| Crystal | Forbidden gap (eV) |
|---|---|
| K3Cu3Th2S7 | 2.49 |
| Na2KSb | 1.0 |
| KPb2Br5 | 4.12 |
| K7NbAs4 | 1.8 |
| K2Au2SnS4 | 2.78 |
| KBiP2S6 | 2.3 |
| KSb | 0.9 |
| potassium tetratitanate | 3.54 |
| K2Sn2S5 | 2.36 |
| K2BaSnS4 | 3.09 |